What is the band gap of LaFe4P12? It has none, as it is a metal.

The valence and conduction bands of LiCoPO4 are separated by around 4.6 eV.